{"formula": "SnBr4 (P21/c)", "source": "experimental", "sublimation enthalpy [kJ/mol]": 64}